IrSiY
Gap: 0 eV

SrY2S4
Gap: 3.1 eV

Y3Co
Gap: 0 eV

YCo9Si4
Gap: 0 eV

YPd2Pb
Gap: 0 eV

YAl3(BO3)4
Gap: 7.5 eV